The valence and conduction bands of Cu3YTe3 are separated by around 0.72 eV. Sc6OsTe2 has no energy gap: it is a metal. CuGaSe0.75Te1.25 is a semiconductor whose energy gap is 1.44 eV. It takes 0.24 eV to lift an electron across the energy gap of Ge3Bi2Te6.